The valence and conduction bands of BaAu2S2 are separated by 2.49 eV.

The band gap of BaSi2O2N2 is 6.6 eV.

BaPb3 is a metallic conductor, and has no band gap.

Ba3FeS4Cl has a 1.65 eV band gap.